Values from experiment

Ba2TiSi2O8 (P4bm, roughly, by the IEEE standard method, on a single crystal) by measurement -> piezoelectric coefficient d33 4 pC/N